Bandgap
- NdHfO2N: 3.4 eV
- neodymium(III) selenide (Nd2Se3): 1.6 eV
- Nd4(GeS4)3: 2.62 eV
- neodymium monosulfide: 0 eV